What is the band gap of CuAuSe4? It is 0.52 eV.

The accepted value for the band gap of ZnSc2S2.8Se1.2 is around 1.83 eV.